NaYbSe₂
Band gap: 1.9 eV

Na₃In₂P₃
Band gap: 1.27 eV

Na₄SnSe₄
Band gap: 2.17 eV

sodium niobium oxide
Band gap: 3.4 eV

NaIn0.9Fe0.1O2
Band gap: 2.8 eV

Bi0.5Na0.5TiO3
Band gap: 3.3 eV

NaSb
Band gap: 0.82 eV

Hg₄Na
Band gap: 0 eV

Na₃Sn₂ClF₆
Band gap: 3.88 eV

Na(FeSb₃)₄
Band gap: 0 eV